The band gap is 0 eV for LuRh₅, 1.56 eV for PrLuSe₃, 7.15 eV for Lu₂Si₂O₇, 0 eV for Lu, 3.18 eV for Lu₂S₃, 5.53 eV for Lu₃Ga₅O₁₂, 0 eV for LuSi, 5.64 eV for Ba₃Lu₄O₉, 0 eV for LuRh₄B₄ and 0 eV for Os₂Lu.